How wide is the bandgap in La₂CrO₆? It's approximately 2.39 eV.

The bandgap of Sr₂FeGe₂S₆O is 2.24 eV.

The valence and conduction bands of dilithium carbonate are separated by 7.5 eV.

Consider uranyl oxide, which has a bandgap of 2.3 eV.